Cs3(Sb0.43Bi0.57)2Br9 is characterized by a bandgap of about 2.11 eV.

How wide is the bandgap in Al0.4Ga0.6Sb? It's about 1.16 eV.

The bandgap of CeAgSb₂ is 0 eV, as it is metallic.

Cu₆PS₅Cl is a semiconductor with a bandgap of 2.22 eV.

The accepted value for the bandgap of ZnGa₆Pb₅S₁₅ is around 2.32 eV.

The bandgap in Pb₅S₂I₆ amounts to approximately 1.8 eV.